Table 8. Band gap of some solids
Material	E_g (eV)
LaOCuSe	2.8
LaRu3Si2	0
LaNbO4	4.35
La2O2SO4	5.3
LaYbS3	1.6
LiLuF4	11.0